The energy gap is 1.88 eV for Ca₅Sb₂(NH)₂, 4.77 eV for CsH₃(SeO₃)₂, 3.1 eV for Ba1.724H2.447Cl, 2.3 eV for C₂₂H₁₈NPCuI, 2.4 eV for Cu(OH)Cl and 4.88 eV for KH₃(SeO₃)₂.